Cu3NbS3.4Se0.6 is a semiconductor. Its band gap is around 2.44 eV.

$E_g$(K2Sn2S8) = 2.16 eV.